Measured properties

- AgGaS2 (I-42d, at 600 nm, in the basal plane): refractive index (lab-measured) 2.5748
- CaSiO3 (C2/c, at 589 nm, least principal value): refractive index (lab-measured) 1.61
- BN (F-43m, 300 K): refractive index (lab-measured) 2.1
- SrI2H12O6 (P321, powder, at 589 nm, along c): refractive index (lab-measured) 1.632
- BaGa4Se7 (Pc, at 587.5 nm, greatest principal value, 298 K): refractive index (lab-measured) 2.7237
- KReO4 (I41/a, powder, at 589 nm, along c): refractive index (lab-measured) 1.675
- Mg0.029Hf0.029Al0.942N (P63mc, at 400 nm, wurtzite, in the basal plane, 300 K): refractive index (lab-measured) 2.196
- YPO4 (I41/amd, at 589 nm, along c): refractive index (lab-measured) 1.82